With a band gap of around 2.14 eV, Pb3O4 is a semiconductor.

La(OH)SO4 is known to have a band gap of 5.18 eV.

The accepted value for the band gap of Lu0.5Nd0.5VO4 is 3.65 eV.

K6Sb12O18(SbS3)2 exhibits a band gap of about 2.25 eV.